For Sr2ZnGe2O7, the bandgap is approximately 4.31 eV.

What is the bandgap of germanium diarsenide? It is 1.06 eV.